Laboratory data

Researchers measured EuCo2P2 (I4/mmm, to a collapsed tetragonal structure) and found that its transition pressure is 3.1 GPa.

Researchers measured AlAsO4 (P3121, roughly, to a crystalline phase with some cations six-coordinated, at room temperature, by x-ray absorption, on a powder) and found that its transition pressure is 9 GPa.

When Yb2Pd2In (P4/mbm, roughly, to a structure that is probably monoclinic, at 300 K, by synchrotron x-ray diffraction, on a powder) is measured, the transition pressure is 0.65 GPa.

Researchers measured BiSe (P-3m1, roughly, to a mixture of orthorhombic Cmcm and Pnma structures, at room temperature, by x-ray diffraction, on a powder) and found that its transition pressure is 8 GPa.